Energy gap
- BiGdO3: 2.25 eV
- GdPdBi: 0.08 eV
- LaPdBi: 0.05 eV
- BiB2O4(OH): 4.28 eV
- PbBi2Se4: 0.32 eV
- Bi2Rb: 0 eV
- Bi2O3 (α): 2.85 eV
- Ge(BiTe2)2: 0.2 eV
- barium bismuth niobate (BaBi2Nb2O9): 3.3 eV
- Bi6Tl3: 0 eV